Gap
- HoNi0.92Sb: 0.15 eV
- Cd(SbO₃)₂: 3.48 eV